The forbidden gap of RbHfCuS₃ (1.7 eV) is narrower than that of Pb₂GeS₄ (2.29 eV).

RbSnAsS₅ possesses a forbidden gap of approximately 2.07 eV.

NbS₃ (P21/m) exhibits a forbidden gap of 0.38 eV.